formula	unit cell (measured)
SrFe0.6Ni0.4O3 (Pm-3m, 300 K)	a = 3.835 Å
C16H15N3O6 (P1, 193 K)	9.05 Å³ per atom
In0.884Pd3.004Cu0.112 (I4/mmm)	a = 4.116 Å, c = 7.316 Å
C8H5O2S5 (P-1, 110 K)	13.41 Å³ per atom
Co2B (I4/mcm, tetragonal CuAl2-type)	a = 5.02 Å, c = 4.22 Å
Na5P3H28O22 (P-1)	9.57 Å³ per atom
H6C5N3Cl (P21/c, 293 K)	10.27 Å³ per atom
YbFeGe (C2/m, powder)	a = 10.575 Å, b = 3.903 Å, c = 6.712 Å
WTe2 (Pmn21, 113 K)	a = 3.477 Å, b = 6.249 Å, c = 14.018 Å
Ca(SbO3)2 (P-31m)	a = 5.241 Å, c = 5.022 Å
SmAl20V2 (Fd-3m, 298 K)	a = 14.55 Å, 16.74 Å³ per atom
CaGe0.4Si0.6O3 (P-1)	c = 7.983 Å